| composition | unit cell, lab-measured |
|---|---|
| HoSe (Fm-3m) | a = 5.666 Å |
| MgFeBO4 (Pnma, 296 K) | c = 9.422 Å |
| KCuUS3 (Cmcm, 293 K) | c = 10.29 Å |
| C5H8F4N2O (C2/c, 93 K) | a = 10.33 Å, b = 10.607 Å, c = 6.864 Å |
| NaSc(SiO3)2 (C2/c) | a = 9.844 Å, b = 9.044 Å, c = 5.354 Å |
| ThC2 (C2/c) | 14.69 Å³ per atom |
| Pb3O2Cl0.46Br1.54 (Pnma) | a = 12.1 Å, b = 5.855 Å, c = 9.755 Å |
| V2As0.5S0.5C (P63/mmc, 293 K) | a = 3.118 Å, c = 11.173 Å |